Experimental results

By experiment, one obtains for C (Fd-3m, give or take 0.7, by ultrasonic measurements under pressure) a pressure derivative of the bulk modulus of 4.
Measurements on Cs3Sb2Br9 (P-3m1, by x-ray diffraction under pressure, on a powder) yield a pressure derivative of the bulk modulus of 6.3.
By experiment, one obtains for Ca2SnO4 (Pbam, at room temperature, by x-ray diffraction under pressure, on a powder) a pressure derivative of the bulk modulus of 4.7.
Measurements on BN (F-43m, at 295 K, by x-ray diffraction under pressure, on single crystals) yield a pressure derivative of the bulk modulus of 3.62.
Measurements on SrMoO4 (I41/a, at room temperature, by x-ray diffraction under pressure, on a powder) yield a pressure derivative of the bulk modulus of 4.2.
Measurements on CeScO3 (Pnma, give or take 0.6, at room temperature, by x-ray diffraction under pressure, on a powder) yield a pressure derivative of the bulk modulus of 4.
Measurements on Ru (P63/mmc, from a Vinet fit, at room temperature, by x-ray diffraction under pressure, on a few fine grains) yield a pressure derivative of the bulk modulus of 4.4.